What is the band gap of CsFe2As2? It has none, as it is a metal. Take the band gap of FeSb2Te to be 0.27 eV.